[experimental] ZrAl3 (I4/mmm, polycrystal): Approximate solid solubility limit of Ti in D023 ZrAl3 at 1000 degC, in percent of all atoms (25 would be every Zr replaced by Ti): value = 12 at.% Ti